Band gap
- CdFe2O4: 2.3 eV
- CeFe4P12: 0.13 eV